| Compound | Eg (eV) |
|---|---|
| GeS0.39Se0.61 | 1.33 |
| LuGe₂ | 0 |
| Pb0.88Ge0.12Se | 0.28 |
| zinc germanium nitride | 3.3 |
| Y₃Os₄Ge₁₃ | 0 |
| Si0.068Ge0.916Sn0.016 | 0.71 |
| Ba₃GeS₅ | 3.0 |
| copper germanium selenide (Cu₂GeSe₃) | 0.78 |
| GeIrTi | 0 |
| BGGSe (BaGa₂GeSe₆) | 2.22 |